Laboratory data

[lab-measured] Ca2SiO4 (P21/c, 298 K): unit cell = 14.02 Å³ per atom
[lab-measured] Sb2Te2Se (R-3m, powder, rhombohedral tetradymite, hexagonal setting, 300 K): unit cell = a = 4.178 Å, c = 29.896 Å